NaZrCuSe3 has a 1.0 eV band gap. NaAlSi is a metal (Eg = 0 eV). Na3Sb has a band gap of about 1.1 eV. K8Na3Tl13 is a metal (Eg = 0 eV).